- Be2La2O5 (C2/c): Ce3+ absorption energy (measured) 3.64 eV